The forbidden gap of Ca5Mg4(VO4)6 is 2.59 eV. Mg2Ge0.8Si0.2 has a forbidden gap of 0.71 eV.